Eu4O4Se3 exhibits a band gap of 1.26 eV. LiCoPO4's band gap is around 4.6 eV. The band gap of MgNb2O6 is around 4.2 eV. The valence and conduction bands of ZnTa2O6 are separated by around 4.36 eV. LiAg3(RuO3)2's band gap is around 0.1 eV. How wide is the band gap in Zn2Te3O8? It's about 3.75 eV.